## LiO4SiY (P21/c)
Experimental results
Ce3+ absorption energy: 3.5 eV